CeV₂BiO₈
Energy gap: 1.69 eV

CeIr₃B₂
Energy gap: 0 eV